Se0.5Te0.5 is known to have a forbidden gap of 0.75 eV. Pb0.975Na0.025Se0.5S0.25Te0.25 possesses a forbidden gap of 0.28 eV. PbIn₆Te₁₀ is characterized by a forbidden gap of around 1.08 eV. The accepted value for the forbidden gap of PbSe0.5Te0.5 is 0.3 eV. Zn₃Pb₃TeP₂O₁₄ is a wide-gap material with a forbidden gap of 4.9 eV. The forbidden gap in EuGa₂Te₄ amounts to around 1.1 eV.